Barium orthoplumbate and lanthanum oxide iodide have band gaps of 1.7 and 4.82 eV, respectively. Chromium niobate (CrNbO4) and K0.8Ti1.73Li0.27O4 have band gaps of 2.39 and 3.79 eV, respectively.